- Nb0.85Hf0.15 (Im-3m, calorimetric): Debye temperature (measured) 239.5 K
- Bi2Pd3Se2 (C2/m, polycrystal, calorimetric): Debye temperature (measured) 150 K
- Re0.55Mo0.45 (P42/mnm, calorimetric): Debye temperature (measured) 397.2 K
- Co (P63/mmc): Debye temperature (measured) 445 K
- TaPbSe2 (P-6m2, calorimetric): Debye temperature (measured) 145 K
- Ti (P63/mmc): Debye temperature (measured) 420 K
- FeSi (P213, elastic): Debye temperature (measured) 680 K
- Sn(BiTe2)2 (R-3m, calorimetric): Debye temperature (measured) 184 K
- Ti0.2917Hf0.2917Ta0.2917Nb0.125 (Im-3m, calorimetric): Debye temperature (measured) 181.5 K
- NaAgGa6Te10 (R32, 95% dense, elastic): Debye temperature (measured) 161.9 K
- H2 (P63/mmc, calorimetric): Debye temperature (measured) 122 K
- NaOsO3 (Pnma, from the low-temperature heat capacity, on a compressed powder): Debye temperature (measured) 462 K